With a bandgap of 2.12 eV, CsZnPrTe3 is a semiconductor.

The conduction band of Cd0.9Zn0.1Te lies about 1.57 eV above its valence band.

PbBi2Te4 is characterized by a bandgap of 0.2 eV.

Sb2Te3's bandgap is 0.3 eV.

PbBi0.4Sb1.6Te4 has a bandgap of around 0.16 eV.

For Bi2TeO5, E_g = 3.21 eV.